compound & method & superconducting temperature [K] \\
\hline
LuB2Ru (Pnma, roughly, by magnetic susceptibility, on a polycrystal) & experiment & 9.8 \\